By experiment, one obtains for Li0.88Nb3O0.52N3.48 (P63/mcm, ceramic, hexagonal LiTa3N4-type, calorimetric) a Debye temperature of 451 K.
By experiment, one obtains for Mn2SiO4 (Pnma, elastic) a Debye temperature of 533 K.
Measurements on Ca3Ru2O7 (Cmc21, calorimetric) yield a Debye temperature of 437 K.
Measurements on BaMoO4 (I41/a, calorimetric) yield a Debye temperature of 295 K.
By experiment, one obtains for LaNiC2 (Amm2, orthorhombic Amm2, calorimetric) a Debye temperature of 445 K.
By experiment, one obtains for KCo2As2 (I4/mmm, calorimetric) a Debye temperature of 220 K.
By experiment, one obtains for Ti7Nb3 (Im-3m, calorimetric) a Debye temperature of 233 K.
Measurements on Al2SiO4.58F1.42H0.58 (Pnma, elastic) yield a Debye temperature of 910 K.